Laboratory data

## Ba2IrO4 (I4/mmm, film, 10 nm): Strain along c (positive is expansion, relative to bulk c = 13.333 Å) of a (001) epitaxial film under a biaxial, not uniaxial, in-plane strain of -3.0% (compression along both [100] and [010]); the film has a = 3.91 Å and c = 13.45 Å
Experimental results
value: 0.8 %

## Gd2O3 (Ia-3): Increase in density of Gd2O3 on going from the cubic (Ia-3) to the hexagonal A-type (P-3m1) phase, both at 7 GPa (positive means the hexagonal phase is denser)
Experimental results
value: 9.2 %

## ZrCoH3 (Cmcm, powder): Share of the deuterium atoms that sit on the minority 8e interstitial site with 20% of Co replaced by Ni (ZrCo0.8Ni0.2D3); down from 3.8% without Ni
Experimental results
value: 2.7 %

## Ca(FeAs)2 (I4/mmm, 105 K): Approximate elongation of the c axis, relative to the free crystal, under about 0.3% biaxial compression of the basal (001) plane (not the (110) plane) in CaFe2As2 with 3.5% of the Fe replaced by Co, at 105 K; positive means expansion
Experimental results
value: 0.55 %

## Pd (Fm-3m, surface, (100) face, fcc, 150 K): change of second interlayer spacing d23 relative to bulk spacing, 1 ML H in fourfold hollow sites, p(1x1)
Experimental results
value: 0 %

## SrFe12O19 (P63/mmc, powder, 300 K): Decrease (positive = lower) in the saturation magnetization at 300 K of single-phase M-type SrO·nFe2O3 powder as Fe deficiency grows from n = 5.95 to n = 5.49 (Fe/Sr from 11.90 to 10.98); X-ray occupancies put the Fe vacancies on the 2a, 4f1 and 12k sites, most on 2a
Experimental results
value: 5.5 %

## Pd (Fm-3m, (100) face): Change of the spacing between the first and second atomic layers of Pd(100), relative to the bulk spacing (positive is expansion; uncertainty ±2.6 percentage points)
Experimental results
value: 0.3 %

## Ba2FeMoO6 (Fm-3m, polycrystal, 8 K): Upper limit on the size of the relative change (either sign) of the saturation magnetization at 8 K under hydrostatic pressure from ambient to 0.8 GPa; no pressure dependence was seen
Experimental results
value: 1 %

## Fe2P (P-62m): Approximate relative rise of the ferromagnetic Curie temperature when 10% of the P in Fe2P is replaced by As (Fe2P0.9As0.1), against undoped Fe2P at 217 K; positive means a higher Curie temperature
Experimental results
value: 60 %

## BeSe (F-43m): Volume decrease of BeSe on changing from zinc blende to the NiAs structure (P63/mmc), at the transition pressure; positive means the NiAs phase is the smaller
Experimental results
value: 11.5 %

## V2Zn2O7 (C2/c, powder): Approximate reduction of the unit-cell volume of alpha-Zn2V2O7 (C2/c) between ambient pressure and 0.5 GPa of hydrostatic pressure at room temperature (positive means the cell shrinks)
Experimental results
value: 1 %

## YB6 (Pm-3m, 295 K): Decrease of the unit-cell volume under hydrostatic pressure of 320 kbar at room temperature, as a percentage of the ambient-pressure volume (positive means the cell shrinks)
Experimental results
value: 14 %